Table 8. Band gap of some solids
Material	E_g (eV)
KBiS2 (alloy)	1.23
KAgTeS3	2.4